Another example is ScBr₃, with a band gap of around 3.5 eV.

B₁₂Sc is a metal, with no band gap.

Rh₄Sc₅Si₁₀ is metallic, so its band gap is 0 eV.

ScPdSi is a metallic conductor, and has no band gap.

The band gap of Mg(ScSe₂)₂ (2.3 eV) is narrower than that of ScCuCa0.01O2 (3.91 eV).

LaScO₃ possesses a band gap of approximately 6.0 eV.

For CoSb₃, the band gap is about 0.23 eV.

The band gap in CuSbS₂ amounts to 1.5 eV.

Consider Rb₃Sb, which has a band gap of 1.0 eV.